Cr2S3's energy gap is approximately 0.9 eV. $E_g$(HoFe0.5Cr0.5O3) = 1.94 eV. CrSi2 has an energy gap of about 0.35 eV. Bi2CrO6 is known to have an energy gap of 2.05 eV.